Table 6. Forbidden gap of some solids
Material	Eg (eV)
Ga0.995B0.005Se	1.96
Ga0.2In0.8P	1.54
Y3GaS6	2.88
Ga2SnTa5	0